Table 1. Gap of some solids
Material	E_g (eV)
Ga₂S₃	2.84
Cu₂Tl₂SnS₄	1.4
LiGaSiS₄	4.11
Bi₂OS₂	0.99
Pb₁₄As₆S₂₃	1.38
GeS	1.65